Values from experiment

Experiment gives H13C6N3 (P21/c, 100 K) a unit cell of 8.12 Å³ per atom. Experiment gives Sn7Ir3 (Im-3m) a unit cell of a = 9.353 Å, 20.45 Å³ per atom. Experiments find that K4ZnBi2 (C2221, 293 K) has a unit cell of a = 6.176 Å, b = 10.596 Å, c = 17.466 Å, 40.82 Å³ per atom. Experiments find that Gd3Ru2In4 (P-6, powder) has a unit cell of a = 7.983 Å, c = 3.752 Å. Experiment gives InH5C5Br3N (Pbca, 123 K) a unit cell of a = 11.295 Å, b = 13.633 Å, c = 13.277 Å, 17.04 Å³ per atom. Experiment gives Cu2Te2Cl0.54Br1.46O5 (P-4, 25 K) a unit cell of a = 7.745 Å, c = 6.372 Å. Experiment gives NH10CdC3PO7 (Cc, 153 K) a unit cell of 8.83 Å³ per atom. Experiments find that NpIr2 (Fd-3m) has a unit cell of a = 7.509 Å, 17.64 Å³ per atom. Experiments find that YNiSn (Pnma) has a unit cell of a = 7.135 Å, b = 4.448 Å, c = 7.675 Å, 20.30 Å³ per atom. Experiments find that RbTh2Mn4P4N2 (I4/mmm, powder, 300 K) has a unit cell of a = 4.015 Å, c = 31.215 Å. Experiments find that NaLuS2 (R-3m) has a unit cell of a = 3.891 Å. Experiment gives Ca4PrB3O10 (Cm, powder, 295 K) a unit cell of a = 8.135 Å, b = 16.067 Å, c = 3.602 Å. Experiments find that UIrGe (Pnma, polycrystal) has a unit cell of a = 6.867 Å, b = 4.302 Å, c = 7.576 Å. Experiments find that YbAgMg (Pnma) has a unit cell of a = 7.537 Å, b = 4.465 Å, c = 8.872 Å. Experiment gives C5H5NO3S (P21/c, 298 K) a unit cell of b = 15.583 Å. Experiments find that LaSbSe2O (P4/nmm, powder) has a unit cell of a = 4.143 Å, c = 14.345 Å. Experiment gives Cd0.39Zn0.61S (P63mc, 190 nm) a unit cell of c = 6.49 Å. Experiment gives NbSb2 (C2/m) a unit cell of a = 10.233 Å, b = 3.63 Å, c = 8.329 Å. Experiments find that K7NbAs4 (Pmn21) has a unit cell of b = 9.162 Å. Experiment gives Cu2Te2Cl2O5 (P-4) a unit cell of a = 7.621 Å, c = 6.32 Å, 16.68 Å³ per atom. Experiments find that YCuW2O8 (P1) has a unit cell of 12.59 Å³ per atom. Experiments find that LiAg3Ru2O6 (C2/m, 298 K) has a unit cell of 12.36 Å³ per atom. Experiments find that Ce3InC0.934N0.025 (Pm-3m) has a unit cell of a = 5.122 Å. Experiments find that MnSb (P63/mmc, powder) has a unit cell of a = 4.141 Å, c = 5.782 Å.